Reported measurements

Researchers measured Si (Fd-3m, diamond, 300 K) and found that its unit cell is a = 3.84 Å.
When NiGe (Pnma) is measured, the unit cell is a = 5.38 Å, b = 3.43 Å, c = 5.81 Å.
When Dy2Co3Si5 (C2/c) is measured, the unit cell is a = 10.72 Å, b = 11.41 Å, c = 5.47 Å.
Researchers measured GdCd2 (P6/mmm, powder) and found that its unit cell is a = 4.94 Å, c = 3.47 Å.
Researchers measured C3H5O2N7 (Cc, 173 K) and found that its unit cell is 9.8 Å³ per atom.
Researchers measured Cr2WO6 (P42/mnm) and found that its unit cell is a = 4.58 Å, c = 8.87 Å, 10.3 Å³ per atom.
When Tb4GaSbS9 (Aea2, 293 K) is measured, the unit cell is a = 13.53 Å, b = 13.85 Å, c = 14.05 Å, 21.9 Å³ per atom.
When C3H2OS (C2221, 293 K) is measured, the unit cell is a = 4 Å, b = 29.96 Å, c = 10.49 Å, 11.2 Å³ per atom.
When K2W3SeO12 (P21/c, alpha, monoclinic, K2W3TeO12 type three-dimensional framework, P21/n setting, 293 K) is measured, the unit cell is a = 7.23 Å, b = 11.49 Å, c = 12.65 Å.
Researchers measured Si3Pt2 (P63/mmc, film) and found that its unit cell is a = 3.84 Å, c = 11.92 Å.
Researchers measured H3CN2O (C2/c, 295 K) and found that its unit cell is 7.2 Å³ per atom.
Researchers measured H2C3F (C2/c, 153 K) and found that its unit cell is 10.9 Å³ per atom.